Reported measurements

## MnSi (P213, film): Saturation moment per Mn of MnSi(111) films on Si(111) for thicknesses from 10 to about 40 nm, over which it shows no trend with thickness (mean value, standard deviation 0.04 muB)
Experimental results
value: 0.42 muB per Mn

## Y2Mn2O7 (Fd-3m, powder, 5 K): Approximate saturation moment per Mn atom of Y2Mn2O7 at 5 K, with the Mn spins aligned parallel
Experimental results
value: 3 muB per Mn

## GeSe (Pnma, nanostructure): Magnetic moment per Mn atom in ferromagnetic single-crystalline Mn-doped GeSe nanocombs (Mn content not stated in the abstract)
Experimental results
value: 4.37 muB per Mn

## Bi2Te3 (R-3m, 1.8 K): Spin moment per Mn atom at 1.8 K in ferromagnetic Mn-doped Bi2Te3 (Mn content not given in the abstract); uncertainty ±0.3
Experimental results
value: 4.3 muB per Mn